| Compound | Gap (eV) |
|---|---|
| NaH3(SeO3)2 | 4.95 |
| Ho4O4Se3 | 1.34 |